Table 5. Band-gap energy of some solids
Material	$E_g$ (eV)
VOCl	2.0
V₅Si₃	0
V₈C₇	0
GaV₄Se₈	0.17
VO₂	0.65
Sr₂V₂Se₃O₁₃	2.96
Ti0.9375V0.0625O2	2.91
ScV0.6P0.4O4	3.2
V₃Re₇	0
Ba₂V₂O₇	3.09